Ca6SiGeO2 is a semiconductor with a band gap of 0.84 eV. For NiOOH, the band gap is approximately 1.75 eV. ScV0.3P0.7O4 exhibits a band gap of about 3.94 eV. Terbium(IV) oxide is a semiconductor whose band gap is 2.0 eV.